| Crystal | Forbidden gap (eV) |
|---|---|
| Pb2.8SBr1.8I1.9 | 2.29 |
| Pb0.97Ge0.03Se | 0.25 |